How wide is the band gap in CsAu(IO3)4? It's 2.6 eV. TlPbI3 is characterized by a band gap of around 2.3 eV.